How wide is the forbidden gap in RbH? It's approximately 4.91 eV. Bi₂O₂(BO₂(OH)) is a semiconductor. Its forbidden gap is 2.85 eV. Another example is Si₆O₃H₆, with a forbidden gap of 2.6 eV. The forbidden gap of Cu0.735Ga0.71Ge0.285S2 is about 2.11 eV.